Consider Cs2AgF4, which has a gap of approximately 2.2 eV. For Cs2AgTlCl6, E_g = 1.96 eV. CsHgBr3 is a semiconductor with a gap of 3.0 eV. E_g(CsInSe2) = 2.81 eV.